Some typical values of the energy gap are 0 eV for LaIn₃, 3.57 eV for LiInS₂, 2.54 eV for Hg₇InS₆Cl₅ and 1.3 eV for CuIn₅S₈.